## BaFe2As0.42P1.58 (I4/mmm, 10 K)
Measured results
unit cell: c = 12.51 Å

## Cs3SnTe3 (C2/c, 223 K)
Measured results
unit cell: 45.5 Å³ per atom

## VNbTaTi (Im-3m)
Measured results
unit cell: a = 3.23 Å

## K2Pb(SO4)2 (R-3m, powder)
Measured results
unit cell: a = 5.5 Å, c = 20.85 Å

## Ca(FeAs)2 (I4/mmm, powder)
Measured results
unit cell: a = 3.89 Å, c = 11.7 Å

## CuC6N10H20 (P-1, 296 K)
Measured results
unit cell: 8.6 Å³ per atom

## NaAgC2N2 (C2/c)
Measured results
unit cell: 17.6 Å³ per atom

## C14H7ClN2 (P-1, 274 K)
Measured results
unit cell: 11.2 Å³ per atom

## Ge3Mo5 (I4/mcm)
Measured results
unit cell: a = 9.85 Å, c = 4.96 Å

## Li2CuO2 (Immm, powder, 295 K)
Measured results
unit cell: a = 2.86 Å

## Pd0.64969Ag0.35031 (Fm-3m, film)
Measured results
unit cell: a = 3.96 Å

## In0.976Pd2.236Cu0.788 (I4/mmm)
Measured results
unit cell: a = 4.11 Å, c = 7.18 Å

## BaS2 (C2/c)
Measured results
unit cell: 29.0 Å³ per atom

## MgMo2O7 (P21/c)
Measured results
unit cell: 15.7 Å³ per atom

## La2Si2O7 (P-1)
Measured results
unit cell: 13.2 Å³ per atom

## C10H8NO4 (P-1, 295 K)
Measured results
unit cell: 10.1 Å³ per atom